Zr4Rh2O
Gap: 0 eV

LaRh3
Gap: 0 eV

RhI3
Gap: 1.2 eV

PrB2Rh2C
Gap: 0 eV

Rh3La7
Gap: 0 eV

URhGe
Gap: 0 eV